NaInO2 is known to have a bandgap of around 3.9 eV. Consider Sr2ZnGe2OS6, which has a bandgap of 3.3 eV. With a bandgap of around 4.0 eV, NaTaO3 is a wide-gap material. The accepted value for the bandgap of ThSeO is 1.65 eV. It takes about 3.1 eV to lift an electron across the bandgap of RbMoO3(IO3). NaAl11O17's bandgap is approximately 6.0 eV.